Ca2FeClO3 (P4/nmm, at 4 K, by neutron diffraction, on a powder, for Fe) | experimental | ordered moment 3.89 μB